Pb0.85Sn0.15Te's energy gap is 0.11 eV. PbTe0.65Se0.35 is a narrow-gap material whose energy gap is 0.3 eV. SnTe(PbSe)₄ is a narrow-gap material whose energy gap is 0.14 eV. PbSbO₂I is characterized by an energy gap of 2.48 eV.